SrFBiS2 possesses a band gap of approximately 1.07 eV.

SrTb2S4 is a semiconductor. Its band gap is 2.88 eV.

What is the band gap of Sr2CaWO6? It is approximately 3.6 eV.

The accepted value for the band gap of Sr2SnS5 is around 2.38 eV.

The band gap is 2.2 eV in Sr3Fe2Cl2O5, against 2.1 eV in strontium tantalum oxynitride.

The band gap of Bi3Sr is 0 eV, as it is metallic.

Sr0.98Ba0.02SnO3 has a 3.97 eV band gap.

Sr2ZnSn2OS6 (Eg = 3.52 eV) is a wide-gap material.

Sr0.95Ti0.995Cu0.005O3 has a 3.3 eV band gap.